What is the band gap of Ga2Se0.6Te2.4? It is 1.2 eV.

With a band gap of approximately 1.53 eV, SnS0.8Se1.2 is a semiconductor.

Copper gallium selenide (CuGaSe2) is characterized by a band gap of 1.68 eV.

What is the band gap of TmMo6Se8? It has none, as it is a metal.

Ba4Ga4SnSe12 is characterized by a band gap of around 2.16 eV.

Cs2CdSn3Se8 has a band gap of 2.16 eV.